Cd0.56Mg0.44Se has a band gap of approximately 2.7 eV.

NiPSe3 is a semiconductor. Its band gap is 1.2 eV.

Take the band gap of Cs2ZnSn3Se8 to be about 2.12 eV.

Take the band gap of SnS0.3Se0.7 to be 0.91 eV.

Cu2ZnSn0.8Si0.2Se4 is characterized by a band gap of around 1.3 eV.

Ga0.85In0.15Se has a 1.89 eV band gap.